Table 2. Bandgap of some solids
Material	Eg (eV)
TiRh	0
ScRh2	0
PdRhO2	0
Rh5Y	0